{"formula": "RbPtF6 (R-3, powder)", "source": "lab-measured", "unit cell": "a = 7.61 Å"}
{"formula": "KPH2O4 (Fdd2)", "source": "lab-measured", "unit cell": "a = 10.44 Å, b = 10.53 Å, c = 6.9 Å, 11.85 Å³ per atom"}
{"formula": "LuAl20V2 (Fd-3m)", "source": "lab-measured", "unit cell": "a = 14.513 Å, 16.61 Å³ per atom"}
{"formula": "Fe2As2H2PbO10 (C2/m)", "source": "lab-measured", "unit cell": "a = 9.066 Å, b = 6.286 Å, c = 7.564 Å"}
{"formula": "SrTi0.998Nb0.002O3 (Pm-3m, 297 K)", "source": "lab-measured", "unit cell": "a = 3.905 Å"}
{"formula": "CoPS3 (C2/m, monoclinic C2/m)", "source": "lab-measured", "unit cell": "a = 5.844 Å, b = 10.127 Å, c = 6.562 Å"}
{"formula": "Ti4FeS8 (C2/m)", "source": "lab-measured", "unit cell": "17.82 Å³ per atom"}
{"formula": "In6.929Pb2.071 (I4/mmm, 78 K)", "source": "lab-measured", "unit cell": "c = 4.491 Å"}
{"formula": "ErAgSe2 (P212121)", "source": "lab-measured", "unit cell": "a = 4.18 Å, b = 6.88 Å, c = 13.79 Å, 24.79 Å³ per atom"}
{"formula": "CsSnCl3 (Pm-3m, powder)", "source": "lab-measured", "unit cell": "a = 5.589 Å"}
{"formula": "Mg0.57Zn0.38Ni0.05TiO3 (R-3, ilmenite, hexagonal setting)", "source": "lab-measured", "unit cell": "a = 5.07 Å, c = 13.923 Å"}
{"formula": "Tm2RuIn (P4/mmm, polycrystal)", "source": "lab-measured", "unit cell": "a = 3.426 Å, c = 7.402 Å"}